Consider Bi₂TeO₅, which has a band gap of 3.21 eV. Antimony telluride iodide (SbTeI) has a band gap of approximately 1.28 eV. The band gap of Cd(InTe₂)₂ is 1.15 eV. Rubidium hexabromotellurate (Rb₂TeBr₆) possesses a band gap of around 2.19 eV.